For IrGe, the band gap is zero.

Consider Cu0.735Ga0.71Ge0.285S2, which has a band gap of 2.11 eV.